| composition | value [1e-3/GPa], experimental |
|---|---|
| Li2O (Fm-3m, powder, antifluorite (alpha), 300 K): T2g, (1/omega) d omega/dP at 50 GPa | 5.5 |